For Tl0.9In0.9Sn0.1Se2, the band gap is about 1.66 eV. Ti2InC is metallic, so its band gap is 0 eV. The band gap in In0.99Ga0.01As amounts to 0.41 eV. Diindium trioxide has a band gap of about 2.8 eV. Copper indium sulfide (CuInS2) is characterized by a band gap of around 1.53 eV. Ag2In2GeSe6 has a 1.55 eV band gap.